By experiment, one obtains for Ni2MnIn (Fm-3m, give or take 0.021, by direct reaction calorimetry) a formation enthalpy of -98 kJ/mol.
Measurements on YAl2 (Fd-3m) yield a formation enthalpy of -160 kJ/mol.
Measurements on CaSiO3 (C2/c, 298 K) yield a formation enthalpy of -1630 kJ/mol.
Measurements on SnTe (Fm-3m, 298 K) yield a formation enthalpy of -61 kJ/mol.
Measurements on NbMn2 (P63/mmc, at 298 K, by drop calorimetry) yield a formation enthalpy of -45 kJ/mol.
By experiment, one obtains for CuSe (P63/mmc, powder, 298.15 K) a formation enthalpy of -40 kJ/mol.
Measurements on Cu51Zr14 (P6/m, 298.15 K) yield a formation enthalpy of -914 kJ/mol.
By experiment, one obtains for WOF4 (C2/m) a formation enthalpy of -1500 kJ/mol.